Measured properties

Researchers measured C9H8Cl2NO (P-1, 273 K) and found that its unit cell is 11.0 Å³ per atom.